E_g(triniobium octabromide (Nb3Br8)) = 0.37 eV. Take the energy gap of silver niobate to be approximately 2.8 eV.